Reported measurements

compound	saturation moment per atom (lab-measured) [μB]
MnAlFe2 (Fm-3m)	0.395
EuO (Fm-3m, film, rocksalt, 2 K)	3.5
Lu2MnCoO6 (P21/c, ceramic, monoclinic double perovskite, 0.5 K)	0.6
GdFe2Zn20 (Fd-3m, cubic CeCr2Al20 type, 1.85 K)	0.2826
SmPd2Al3 (P6/mmm, 1.9 K)	0.02667
LaMnO3.15 (R-3c, 10 K)	0.6932
LaRh0.5Mn0.5O3 (Pnma, film, perovskite, partially B-site disordered, 10 K)	0.34
CuCr2S4 (Fd-3m, thiospinel)	0.7143